La₂C₂I₂ has no forbidden gap: it is a metal.

The forbidden gap of PbI₂ is approximately 2.32 eV.

Another example is CsSnIBr₂, with a forbidden gap of 1.65 eV.

E_g(Bi₄BrI₃O₄) = 1.78 eV.